Measured properties

PbSe (Fm-3m, rocksalt, 300 K): rocksalt to high-pressure structure, on compression by measurement -> value 5.1 GPa
BiTeI (P3m1, trigonal alpha to orthorhombic beta): P3m1 to Pnma, lower end of the range 7.5 to 8.9 GPa by measurement -> value 7.5 GPa
TiH2 (I4/mmm): Upper bound on the pressure at which compression turns cubic (Fm-3m) TiH2 into the tetragonal (I4/mmm) phase, which then persists up to 90 GPa by measurement -> value 0.6 GPa
NbTe2 (C2/m): Pressure at which compressed NbTe2 (distorted 1T, C2/m) begins a structural transition that spans 16 to 20 GPa, in which Nb trimers rearrange into dimers and the cell volume and lattice constants drop sharply by measurement -> value 16 GPa